Task: give the experimental result for MoOPO4 (P4/n, give or take 1, in the basal plane, from the magnetic susceptibility, on a single crystal).
Answer: Curie-Weiss temperature -4 K

Task: give the experimental result for LiLa2MoO6 (P21/c, from the Curie regime above about 150 K, from the magnetic susceptibility).
Answer: Curie-Weiss temperature -45 K

Q: What Curie-Weiss temperature has been measured for NaCrO2 (R-3m, roughly, from the magnetic susceptibility)?
A: -290 K.

Task: give the experimental result for Cs2ReCl6 (Fm-3m, by SQUID magnetometry, on a polycrystalline sample).
Answer: Curie-Weiss temperature -46 K

Q: What Curie-Weiss temperature has been measured for MnSi (P213, from the magnetic susceptibility, on a single crystal)?
A: 30 K.

Task: give the experimental result for GdSb (Fm-3m, from the high-temperature susceptibility).
Answer: Curie-Weiss temperature -31 K

Task: give the experimental result for La2MgIrO6 (P21/c, from the magnetic susceptibility, on a polycrystal).
Answer: Curie-Weiss temperature -19 K

Q: What Curie-Weiss temperature has been measured for LiLa2RuO6 (P21/c)?
A: -184 K.

Q: What Curie-Weiss temperature has been measured for CuSO4 (Pnma)?
A: -78 K.

Task: give the experimental result for Ce3Pd20Si6 (Fm-3m, from the magnetic susceptibility, on a polycrystal).
Answer: Curie-Weiss temperature -3 K

Q: What Curie-Weiss temperature has been measured for Ni3TeO6 (R3, from the magnetic susceptibility)?
A: -49 K.

Q: What Curie-Weiss temperature has been measured for DyNiSb (F-43m, from the magnetic susceptibility, on a single crystal, for Dy)?
A: -10 K.